According to lab measurements, H4C6NClO2 (P-1, 90 K) has a unit cell of 11.0 Å³ per atom. In the laboratory, FeCo2O4 (Fd-3m) shows a unit cell of a = 8.24 Å. In the laboratory, Na0.6734MnO2 (P63/mmc) shows a unit cell of a = 2.87 Å, c = 11.17 Å. In the laboratory, LiGaO2 (I4/m) shows a unit cell of a = 2.88 Å, c = 4.19 Å.